Table 9. Band gap of some solids
Material	$E_g$ (eV)
PbHfO3	3.4
CsHfCuS3	1.7